Sr2Ta2O7 is characterized by a bandgap of 4.6 eV.

The bandgap of Ti75Ta25 is 0 eV, as it is metallic.

Ta3PbS6 has a bandgap of 0 eV. It is a metal.

Ta5Ge3 has no bandgap: it is a metal.

The conduction band of PbTa4O11 lies 3.8 eV above its valence band.

What is the bandgap of MgTa2O6? It is around 4.28 eV.

Bi2InTaO7 is a semiconductor whose bandgap is 2.81 eV.

RhTa has no bandgap: it is a metal.

Ta5Si3 has no bandgap: it is a metal.

K3Ta2S11 is a semiconductor. Its bandgap is 2.21 eV.